CuBiS2
Band gap: 1.65 eV

UCu5
Band gap: 0 eV

NaZrCuSe3
Band gap: 1.0 eV

CuInTe2
Band gap: 0.95 eV

Cu0.88Ga0.815Ge0.17S2
Band gap: 2.15 eV

Au3Cu
Band gap: 0 eV